compound, source, value [uOhm cm]
"Nb3Sn (Pm-3n, polycrystal): Residual resistivity just above the superconducting transition of Nb3Sn with 0.9 at% Ga on Sn sites, up from 15 uOhm cm in undoped filaments made the same way", experimental, 23
"Sn (I41/amd, 273 K): Electrical resistivity at 0 °C of tin after the change from β-tin (white) to the diamond structure (gray α-Sn); it is higher than the 12.6 µΩ cm given for β-tin at 20 °C", experimental, 300